Experiments find that Bi2S3 (Pnma, polycrystal, 3.4e+19 carriers per cm³, 295 K) has an electron mass of 0.76 m_e.